Pb9Sb22S42 is known to have a band gap of 1.48 eV.

Pb3Se2Br2 exhibits a band gap of about 1.48 eV.

It takes 2.3 eV to lift an electron across the band gap of TlPbI3.

It takes around 2.32 eV to lift an electron across the band gap of PbI2.

PbCl2 has a wider band gap (4.88 eV) than Ag2PbGeS4 (1.68 eV).